The band gap in Cs6Sn2Se4(PSe5)2 amounts to approximately 2.09 eV.

Neodymium(III) selenide has a 1.6 eV band gap.

Europium monoselenide (EuSe) and lithium gallium selenide (LiGaSe2) have band gaps of 1.8 and 3.57 eV, respectively.

The band gap of ZnSc2Se4 is 1.35 eV.

Another example is copper selenophosphate (Cu3PSe4), with a band gap of around 1.35 eV.